With a band gap of 3.4 eV, Sb₄Cl₂O₅ is a wide-gap material. Pb₉Sb₈S₂₁ exhibits a band gap of 1.5 eV. Sb0.4Bi0.6SeI is a semiconductor with a band gap of about 1.34 eV. For EuPd₂Sb₂, the band gap is zero. It takes about 1.6 eV to lift an electron across the band gap of aluminum antimonide (AlSb). GaAs0.5Sb0.5 is characterized by a band gap of around 0.81 eV.